Values from experiment

According to lab measurements, BiOI (P4/nmm, nanostructure, tetragonal layered, UV-visible diffuse reflectance) has a band gap of 1.89 eV.
In the laboratory, Ge0.97Sn0.03 (Fd-3m, diamond-type random alloy, photovoltage spectroscopy, 82 K) shows a band gap of 0.64 eV.
According to lab measurements, LaSF (P4/nmm, powder, diffuse reflectance) has a band gap of 2.71 eV.
According to lab measurements, BiMnO3 (C2/c, powder, monoclinic distorted perovskite, soft X-ray emission and absorption) has a band gap of 0.9 eV.
According to lab measurements, Sc0.20Al0.80N (P63mc, film, wurtzite, optical absorption) has a band gap of 5.4 eV.
In the laboratory, PdS2 (Pbca, powder, upper end of quoted experimental range 0.7-0.8 eV) shows a band gap of 0.8 eV.
According to lab measurements, BaBiClO2 (Cmcm, powder, UV-vis diffuse reflectance) has a band gap of 3.71 eV.
In the laboratory, LiNiO2 (R-3m, powder) shows a band gap of 0.4 eV.
According to lab measurements, Pb0.83Sn0.17Se (Fm-3m, optical absorption edge, 300 K) has a band gap of 0.11 eV.
According to lab measurements, Al0.772In0.228N (P63mc, film, spectroscopic ellipsometry, in the basal plane, 300 K) has a band gap of 4.04 eV.
According to lab measurements, Sr2Nb2O7 (Cmc21, film, 60 nm, optical absorption edge, 295 K) has a band gap of 3.9 eV.
According to lab measurements, AgGaSe2 (I-42d, optical absorption edge, 80 K) has a band gap of 1.79 eV.